Te2Pd is a metal (Eg = 0 eV).

Se0.5Te0.5 is a semiconductor with a band gap of 0.75 eV.

CaTe has a band gap of about 4.1 eV.

Cd3In2Te6's band gap is 1.16 eV.

The valence and conduction bands of Cs2ZnGe3Te8 are separated by about 1.07 eV.

The conduction band of Cd0.277Hg0.723Te lies 0.2 eV above its valence band.